Cs3Sb1.86Bi0.14Cl9 has a band gap of 2.88 eV.

HoNiSb exhibits a band gap of about 0.15 eV.

RhAsSb's band gap is approximately 0.4 eV.

Consider sodium metathioantimonite, which has a band gap of 1.73 eV.

Y2GdSbO7 is characterized by a band gap of around 2.44 eV.

Going from Sr(ZnSb)2 to antimony selenide iodide (SbSeI), the band gap rises from 0.27 eV to 1.7 eV.

CaFe4Sb12 is metallic, so its band gap is 0 eV.

Lanthanum monoantimonide (LaSb) has no band gap: it is a metal.

What is the band gap of Ca6As1.01Sb0.99N2? It is about 1.5 eV.